Values from experiment

- KBr (Fm-3m, load 1.96 N): Knoop hardness (measured) 0.0686 GPa
- GaP (F-43m): Knoop hardness (measured) 8.34 GPa
- Si3N4 (P31c, (11-20) face, load 0.98 N): Knoop hardness (measured) 31.7 GPa
- Ge (Fd-3m): Knoop hardness (measured) 7.65 GPa
- KCl (Fm-3m, load 1.96 N): Knoop hardness (measured) 0.0706 GPa
- GaSb (F-43m): Knoop hardness (measured) 4.5 GPa